The band-gap energy is 1.01 eV for Cu1.95Zn1.1Sn0.96Se4, 0.93 eV for Zn3As2, 1.64 eV for ZnCd4Te5 and 2.1 eV for ZnSiP2.